compound, source, value [meV]
"InSe (R3m, nanostructure, 1 layer, 100 K): Height of the off-centre valence-band maximum above the valence-band edge at Γ in monolayer InSe (positive means the gap is indirect by this amount; ±20 meV; below 20 meV for three or more layers)", measured, 50
"CdTe (F-43m): Acceptor level of a single Au atom on a Cd site in CdTe, as the hole binding energy measured upward from the valence-band maximum (positive = inside the gap), from the donor-acceptor pair luminescence line at 1.335 eV; dilute limit, about 1e17 Au per cm3 or less", measured, 263
ZnTe (F-43m): Hole binding energy of the isolated Au acceptor on a Zn site in ZnTe: height of its level above the valence band maximum, measured, 271.6
"Bi2Te3 (R-3m, 6 K): Photoemission estimate of the bulk gap at the zone centre (Dirac point to conduction-band bottom, not the fundamental gap) in Bi1.96Mn0.04Te3 at 6 K, down from 300 meV in undoped Bi2Te3; uncertainty ±10", measured, 260
"InSe (R3m, film, 6 layers, 4.5 K): Depth (about 120 meV) of the defect-bound exciton emission D0 below the exciton line X0' in six-layer gamma-InSe at 4.5 K; positive means the defect emission lies lower in energy. The authors assign the defect to native Se-vacancy donors, by comparison with calculated levels below the conduction band minimum", measured, 120
"GaP (F-43m): Ionisation energy of the Si donor (Si on a Ga site) in GaP from photoconductivity: depth of its ground level below the conduction-band minimum, positive into the gap, at liquid-helium temperature", measured, 78
"Mn(BiTe2)2 (R-3m, film, 5 layers, 8 K): Band gap at the Dirac point of a five-septuple-layer MnBi2Te4 film in its magnetically ordered state at 8 K, from the peak splitting of the zone-centre photoemission spectrum (uncertainty 15 meV; nearly closed at 13 K)", measured, 70
"GaP (F-43m): Spin-orbit splitting of the ground level of the Sn donor in GaP, with Γ8 lying above Γ7 (±0.1 meV). Dilute Sn, which sits on the Ga site here, not on the P site", measured, 2.1
"SiC (F-43m, 6-layer polytype, film): Optical binding (ionisation) energy of the Al acceptor in cubic 3C-SiC, i.e. its level above the valence-band maximum, at dilute doping, from N-Al donor-acceptor pair luminescence", measured, 251
"Si (Fd-3m): Acceptor level of isolated substitutional boron in silicon (dilute limit), as energy above the valence band edge", measured, 45
"YbMnSb2 (P4/nmm, 5.5 K): Next-nearest-neighbour in-plane Mn-Mn exchange (along a) times spin, S*J2, fitted to spin waves of the C-type antiferromagnet (H = sum of J Si.Sj, each pair once; positive is antiferromagnetic)", measured, 10.7
"SiC (R3m, 15-layer polytype, 77 K): Ionisation energy of the Al acceptor (level above the valence band top) in 15R-SiC, deeper of the two hexagonal-like sites; dilute Al, about 1e18 cm-3; uncertainty about 2 meV", measured, 221
"WSe2 (P63/mmc, film, 2 layers): Depth below the conduction band minimum (positive = below) of the onset of the lowest unoccupied in-gap state of a single top-side Se vacancy in the upper layer of bilayer WSe2 on graphene, by tunnelling spectroscopy", measured, 351
"WS2 (P63/mmc, film, 2 layers): Energy separation between the unoccupied (upper) and occupied (lower) in-gap levels of an isolated, negatively charged C atom on an S site in bilayer WS2 (Coulomb repulsion plus spin splitting)", measured, 770
"Ge(BiTe2)2 (R-3m, 4 K): Energy of the surface Dirac point relative to the Fermi level (positive = above it; not a band gap) with 60% of the Bi in GeBi2Te4 replaced by Sb, from the tunnelling dI/dV minimum; it is -280 meV without Sb", measured, 268
"CrPS4 (C2/m, powder, 2 K): Intralayer exchange constant J2, the weaker of the two alternating Cr-Cr bonds of the chains along b, in H = sum of J Si.Sj with S = 3/2; negative is ferromagnetic", measured, -2.09